Some typical values of the band gap are 3.4 eV for KLaGeS4, 0 eV for Hg3K, 1.71 eV for K2ZnSn2Se6, 3.35 eV for Cs2KBiCl6, 8.5 eV for KCl, 3.5 eV for KCa2Nb3O10, 3.1 eV for KVO3, 3.6 eV for KTiNbO5, 2.3 eV for K2Cu2GeS4 and 3.3 eV for K4Nb6O17.